The band gap of Ba2MgMoO6 is 2.7 eV. BaHf0.45Zr0.55S3 is a semiconductor whose band gap is approximately 1.88 eV. For BaGa2SiSe6, the band gap is 2.88 eV. What is the band gap of BaMoO4? It is around 4.43 eV. Another example is Ba2LaBiO6, with a band gap of around 1.6 eV. For BaSe3, the band gap is around 1.6 eV. Ba1.764H2.529I (Eg = 3.1 eV) is a wide-gap material. Cu2BaSnSeS3 is a semiconductor. Its band gap is 1.8 eV. For BaGdCuSe3, the band gap is around 1.96 eV. Ba2YNbO6 is a wide-gap material whose band gap is 3.8 eV.